composition & method & highest zone-centre phonon [cm⁻¹] \\
\hline
Ga3SbP2 (F-43m) & experiment & 335 \\
Ta2NiSe5 (C2/c, 295 K) & experiment & 288 \\
Co0.3Zn0.7Fe2O4 (Fd-3m) & experiment & 684 \\
Fe0.93O (Fm-3m, rock salt, 300 K) & experiment & 322 \\
RbCdCO3F (P-6m2, powder) & experiment & 1440 \\
KCoF3 (Pm-3m) & experiment & 423 \\
PtS2 (P-3m1, film) & experiment & 343 \\
Si0.5Ge0.5 (Fd-3m, diamond-type random alloy, 300 K) & experiment & 490 \\
CaC2 (C2/c, powder) & experiment & 1870 \\
As2Te3 (R-3m, powder, 295 K) & experiment & 198 \\
Bi7O5F11 (C2) & experiment & 595 \\
SiS2 (Ibam, bulk chain structure of edge-sharing tetrahedra) & experiment & 630 \\
Cd(GaSe2)2 (I-4) & experiment & 257 \\
Mn2P2Se5S (R-3, 3.5 K) & experiment & 555 \\
InAgO2 (R-3m, 3-layer polytype, powder) & experiment & 614 \\
Sm2(CN2)3 (C2/m) & experiment & 2020 \\
Ge2Sb2Te5 (P-3m1) & experiment & 173 \\
GaN (F-43m, film) & experiment & 555 \\
Al2NiO4 (Fd-3m) & experiment & 748 \\
EuTe (Fm-3m, at 5 K, by far-infrared transmission, on a film) & experiment & 110 \\
Zn2TiO4 (Fd-3m, 295 K) & experiment & 721 \\
Tl3AsS3 (R3m, powder, 77 K) & experiment & 357 \\
CsCNO (I4/mcm) & experiment & 2150 \\
Mg2As0.4P1.6O7 (C2/m) & experiment & 1210 \\